For CdGa4Sb4Te, E_g = 0.8 eV. Trinickel tellurate (Ni3TeO6) has a band gap of 2.6 eV. Bismuth tellurochloride (BiTeCl) is known to have a band gap of 0.7 eV. For Ba2CdTeO6, the band gap is 3.3 eV.